In the laboratory, Gd2O3 (C2/m, powder) shows a bulk modulus of 114 GPa.
In the laboratory, Re2C (P63/mmc, powder) shows a bulk modulus of 405 GPa.